H3C2SO (P-1, 153 K) by measurement -> unit cell 10.92 Å³ per atom
DyAl2Pt5 (I4/mmm, polycrystal) by measurement -> unit cell a = 4.071 Å, c = 14.953 Å